Another example is CuLa3GeSe7, with a forbidden gap of approximately 2.0 eV.

LaS has a forbidden gap of 0 eV. It is a metal.

The accepted value for the forbidden gap of Sr0.97La0.03TiO3 is 3.12 eV.

The forbidden gap of La2Rh3Si5 is 0 eV, as it is metallic.